Another example is ThNCl, with a gap of approximately 3.79 eV. CH₆BF₄N₃ is an insulator whose gap is 6.42 eV. For Ti₃N₄, E_g = 0.93 eV. Consider LuN, which has a gap of 1.6 eV. V₂GeN is a metallic conductor, and has no gap. Cu₃N possesses a gap of 1.75 eV. C₂₂H₂₂N₂O₂S₂ is a semiconductor whose gap is around 2.73 eV. ThNF exhibits a gap of around 3.0 eV. The gap is 3.7 eV in Zn₂PN₃, against 1.98 eV in LiZnN.